Pm is a metal (Eg = 0 eV). What is the energy gap of Nb₂PdSe₅? It has none, as it is a metal. The energy gap of ScPdGe is 0 eV, as it is metallic. P₃Pd₇ has no energy gap: it is a metal.